RbBiS₂ is a semiconductor with a band gap of about 1.36 eV.

Zn0.07Cd0.93S exhibits a band gap of about 2.5 eV.

Silver antimony disulfide is a semiconductor. Its band gap is about 1.72 eV.

Consider KSbS₂, which has a band gap of 1.67 eV.

CsCu₅S₃ possesses a band gap of 1.41 eV.

E_g(tin sesquisulfide) = 1.1 eV.